Reported measurements

TePb (Fm-3m, polycrystal, 373 to 773 K): Approximate linear thermal expansion coefficient at high temperature (373 to 773 K) of sintered PbTe with 50% of the Pb replaced by Sn; slightly above the roughly 1.9e-5 1/K of sintered Sn-free PbTe (0.5 wt% PbI2) over the same range in the same study | measured | value 2 1e-5 1/K